The valence and conduction bands of Sr2Sb2S3O2 are separated by around 2.44 eV. Gd2SO2's energy gap is about 4.6 eV. Eg(BaCu3InS4) = 2.02 eV. Yb2S3 (Eg = 2.38 eV) is a semiconductor. Sr3GeOS4 has a wider energy gap (4.1 eV) than VS4 (1.0 eV).